How wide is the band gap in Tl4PbTe3? It's 0.19 eV.

The band gap is 3.59 eV in cadmium telluromolybdate (CdMoTeO6), against 1.0 eV in indium(III) telluride.

Another example is CoGeTe, with a band gap of about 0.6 eV.